Q: What unit cell has been measured for Ta2AlC (P63/mmc)?
A: a = 3.075 Å, c = 13.83 Å.

Q: What unit cell has been measured for YbGeBiO5 (Pbca, 295 K)?
A: a = 5.315 Å, b = 15.225 Å, c = 11.025 Å, 13.94 Å³ per atom.

Task: give the experimental result for TlFeBr4 (Pnna).
Answer: unit cell a = 7.773 Å, b = 10.275 Å, c = 10.191 Å, 33.91 Å³ per atom

Task: give the experimental result for NdZnSi (P6/mmm).
Answer: unit cell c = 4.174 Å

Q: What unit cell has been measured for LaRhGe3 (I4mm, powder, body-centred tetragonal, non-centrosymmetric, 300 K)?
A: a = 4.419 Å, c = 10.049 Å.

Q: What unit cell has been measured for KGdPdO3 (C2/m, 294 K)?
A: a = 13.021 Å, b = 3.91 Å, c = 7.321 Å.

Task: give the experimental result for CaTmMn2O6 (Pnma).
Answer: unit cell a = 5.47 Å, b = 7.416 Å, c = 5.283 Å

Task: give the experimental result for Eu2TeO2 (I4/mmm).
Answer: unit cell a = 3.976 Å, c = 12.579 Å, 19.88 Å³ per atom

Task: give the experimental result for C7H8S4 (P1, 120 K).
Answer: unit cell 15.83 Å³ per atom

Task: give the experimental result for Sr2CeIrO6 (P21/c, powder, 295 K).
Answer: unit cell a = 5.834 Å, b = 5.844 Å

Task: give the experimental result for CeInPd2 (P63/mmc, powder).
Answer: unit cell a = 4.627 Å, c = 9.198 Å

Q: What unit cell has been measured for AuCuNiPdPt (Fm-3m)?
A: a = 3.83 Å.